The forbidden gap of BiB2O4F is about 4.43 eV.

The forbidden gap in B4.3C amounts to about 2.09 eV.

The forbidden gap of YbNi2B2C is 0 eV, as it is metallic.

Cr2B has no forbidden gap: it is a metal.

NiB has no forbidden gap: it is a metal.

Ru7B3 is a metal ($E_g$ = 0 eV).